Mn3Ge (P63/mmc, powder): Spontaneous in-plane magnetostriction Δa/a at low temperature (about 90 K): lattice constant a in the 120° antiferromagnetic state relative to the paramagnetic value roughly extrapolated from above the Néel temperature (positive means the ordered state is larger) | experimental | value 3 1e-3